| Crystal | Eg (eV) |
|---|---|
| Sr0.93La0.07TiO3 | 3.15 |
| Ti0.95Sb0.05O2 | 3.1 |
| BaBi4Ti4O15 | 3.3 |
| Fe2TiO5 | 2.2 |
| Ti0.625Mo0.375 | 0 |
| Ti0.95Zr0.05O2 | 2.81 |
| Pb0.67La0.22TiO3 | 3.26 |
| Ti2CuS4 | 0 |
| CaLa4Ti4O15 | 3.79 |
| Fe2TiO4 | 2.12 |